Zn0.51Mn0.49Ga2Se4's bandgap is 2.38 eV.

CrSbSe3 has a 0.7 eV bandgap.